Experimental results

- BaSnO3 (Pm-3m, film, 5 K): Saturated magnetic moment per Ru atom at 5 K, with 3% of the Sn in BaSnO3 replaced by Ru (paramagnetic low-spin Ru4+ saturated by the applied field; no magnetic order down to 5 K): value (lab-measured) 1.6 muB per Ru atom